Measured properties

| compound | unit cell, measured |
|---|---|
| MgMoH2O5 (P-1) | 11.79 Å³ per atom |